| Material | $E_g$ (eV) |
|---|---|
| Pb3O4 | 2.14 |
| Zn0.9Ga0.1N0.1O0.9 | 2.82 |
| SrTiO3 | 3.2 |
| Sr3SiO | 0.84 |
| Y3Si5N9O | 4.0 |
| Li4WO5 | 4.0 |